For UPS, the bandgap is zero. Pd5P2 is metallic, so its bandgap is 0 eV. With a bandgap of 3.1 eV, Cs4GeP4S12 is a wide-gap material. Consider In(PO3)3, which has a bandgap of 5.6 eV. InPS4 is characterized by a bandgap of 3.44 eV. The conduction band of Na3PS4 lies around 4.05 eV above its valence band. The bandgap of SrFe2P2 is 0 eV, as it is metallic. CaPd2P2 is metallic, so its bandgap is 0 eV. How wide is the bandgap in CuP2? It's approximately 1.55 eV. For TlSbP2Se6, the bandgap is 1.68 eV.